The conduction band of Zn0.4Mg0.6WO4 lies 4.76 eV above its valence band.

Tungsten (W) has a bandgap of 0 eV. It is a metal.

The conduction band of Ba₂WO₅ lies 3.9 eV above its valence band.

Tungsten carbide (WC) is a metallic conductor, and has no bandgap.

W₃Si is a metallic conductor, and has no bandgap.

For NaFe(WO₄)₂, the bandgap is 2.3 eV.

W₃Os is metallic, so its bandgap is 0 eV.

RhW is a metallic conductor, and has no bandgap.

What is the bandgap of tungsten diselenide (WSe₂)? It is 1.2 eV.

K₃WO₃F₃ is a wide-gap material with a bandgap of about 4.3 eV.